| Material | E_g (eV) |
|---|---|
| NH4Be2BO3F2 | 8.12 |
| C16H22Br6F2N2Sn | 2.58 |
| RbBe2BO3F2 | 8.18 |
| C28H20F4N6 | 0.81 |
| PrSF | 2.6 |
| silver difluoride | 2.2 |
| LaFS0.11Se0.89 | 2.23 |
| LaFS0.25Se0.75 | 2.28 |
| indium(III) fluoride | 8.2 |
| SnI2(O3F)2 | 4.08 |